It takes about 1.8 eV to lift an electron across the band gap of Hg2Nb2O7. What is the band gap of PtNb? It has none, as it is a metal. CoNb3S6 is a metal ($E_g$ = 0 eV). $E_g$(PbFe0.5Nb0.5O3) = 2.67 eV. Niobium trialuminide has no band gap: it is a metal. For strontium metaniobate, $E_g$ = 4.18 eV.